Take the band gap of BaMnSnS4 to be 1.9 eV. Ba2Pt9B6 is a metal, with no band gap. The valence and conduction bands of BaBiTe3 are separated by approximately 0.26 eV. The band gap of BaHgSnSe4 is around 1.98 eV.